| Crystal | Band gap (eV) |
|---|---|
| Ag3AsO4 | 1.55 |
| Ag8SnSe6 | 0.82 |
| MgAgSb | 0.16 |
| AgHgAsS3 | 1.9 |